The bandgap in CsCdGdSe3 amounts to 2.6 eV.

Eg(CdTl2SnSe4) = 1.39 eV.

For Ho4O4Se3, the bandgap is around 1.34 eV.

ReSeS is a semiconductor whose bandgap is around 1.39 eV.

Ga2Se3 (sphalerite) possesses a bandgap of 1.98 eV.

The bandgap of Cu2BaGeSe4 is 1.88 eV.